Values from experiment

- LaLuO3 (Pnma): Ce3+ Stokes shift (experimental) 0.99 eV
- BrGdO (P4/nmm): Ce3+ Stokes shift (experimental) 0.26 eV